Dy₂Mo₂O₇'s band gap is 0.17 eV.

Dy(FeGe)₂ is a metal (E_g = 0 eV).

Cu₃DyS₃ is a semiconductor with a band gap of about 1.6 eV.

The band gap of DyNiSb (0.13 eV) is narrower than that of CdDy₂S₄ (2.5 eV).

CsCuCe₂S₆ is known to have a band gap of about 2.0 eV.

Cs₃Cu₂I₅'s band gap is 3.8 eV.

CuGaSe0.75Te1.25 is a semiconductor with a band gap of 1.44 eV.

CuTeI is a semiconductor whose band gap is approximately 1.4 eV.

Another example is CuBiSeCl₂, with a band gap of 1.33 eV.